The bandgap of CuInTe₂ is approximately 0.95 eV. How wide is the bandgap in Ba₂YGaTe₅? It's 1.08 eV. Take the bandgap of TeI (α) to be 1.32 eV. Another example is Sr2Ni0.8Zn0.2TeO6, with a bandgap of 3.76 eV.